CrAg3ClO4 (P4/nmm, 293 K) by measurement -> unit cell a = 7.389 Å, c = 5.306 Å, 16.10 Å³ per atom
EuYbCuSe3 (Cmcm, powder) by measurement -> unit cell a = 4.049 Å, b = 13.37 Å, c = 10.412 Å
Mo5SiB2 (I4/mcm) by measurement -> unit cell a = 6.027 Å, c = 11.067 Å
Ti0.92Nb0.08 (Cmcm) by measurement -> unit cell a = 2.964 Å, b = 5.068 Å, c = 4.687 Å
PbTe (Fm-3m, rocksalt, 293 K) by measurement -> unit cell a = 6.463 Å
Eu2Cu6P5 (I4/mmm, 293 K) by measurement -> unit cell a = 4.074 Å, c = 24.613 Å, 15.72 Å³ per atom
NaGdH6C5O10 (P21/c, 294 K) by measurement -> unit cell 10.00 Å³ per atom
Zn10FeB8Rh18 (P4/mbm) by measurement -> unit cell a = 17.702 Å, c = 2.864 Å, 12.13 Å³ per atom
Tb4CdPd (F-43m, powder) by measurement -> unit cell a = 13.717 Å
Tb2Se2O7 (P42/ncm) by measurement -> unit cell a = 10.646 Å, c = 5.216 Å, 13.43 Å³ per atom
Tm0.85Dy0.15Al2 (Fd-3m) by measurement -> unit cell a = 7.786 Å
Ba3Ho2O5Cl2 (I4/mmm, 200 K) by measurement -> unit cell a = 4.401 Å, c = 24.681 Å
C18H32N2O4Zn (P2/c, 106 K) by measurement -> unit cell b = 5.891 Å
NO2 (P21/c) by measurement -> unit cell a = 5.917 Å, b = 4.758 Å
Pt3In2 (P63/mmc, powder, hexagonal Pt3Tl2 type, 300 K) by measurement -> unit cell a = 5.576 Å, c = 13.692 Å
LaTe (Fm-3m) by measurement -> unit cell a = 6.429 Å, 33.22 Å³ per atom
C6H7ON3 (P21/c, 293 K) by measurement -> unit cell 9.27 Å³ per atom
TaB2 (P6/mmm, powder) by measurement -> unit cell a = 3.06 Å, c = 3.26 Å
NaBF4 (Cmcm, powder, 293 K) by measurement -> unit cell a = 6.842 Å, b = 6.272 Å, c = 6.795 Å
In2.815Pd1.965Cu0.22 (P-3m1) by measurement -> unit cell a = 4.529 Å, c = 5.503 Å
CuInS2 (I-42d, powder, 300 K) by measurement -> unit cell a = 5.524 Å, c = 11.14 Å
BaSO4 (Pnma, 300 K) by measurement -> unit cell a = 8.886 Å, b = 5.455 Å, c = 7.16 Å
KHg2SCl3O3 (Cmc21) by measurement -> unit cell a = 5.931 Å, b = 21.746 Å, c = 6.79 Å
EuMn2Sb2 (P-3m1) by measurement -> unit cell a = 4.57 Å, c = 7.66 Å, 27.71 Å³ per atom
CoF2 (P42/mnm, rutile, 300 K) by measurement -> unit cell a = 4.69 Å, c = 3.19 Å
Ni3AgP3H2O12 (C2/c, 293 K) by measurement -> unit cell 10.13 Å³ per atom
Th0.40Nd0.48Ce0.12O1.76 (Ia-3, C-type bixbyite, 300 K) by measurement -> unit cell a = 11.184 Å
CdBiSe2I (C2/m, 293.15 K) by measurement -> unit cell b = 4.192 Å
Rb3Ge4Au (Pmmn) by measurement -> unit cell a = 6.894 Å, b = 12.421 Å, c = 6.107 Å, 32.68 Å³ per atom
CdCu2B2O6 (P21/c) by measurement -> unit cell 10.79 Å³ per atom
AgTaF6 (P42/mcm) by measurement -> unit cell a = 4.995 Å
La4In5S13 (Pbam) by measurement -> unit cell a = 11.843 Å, b = 21.393 Å, c = 4.061 Å, 23.38 Å³ per atom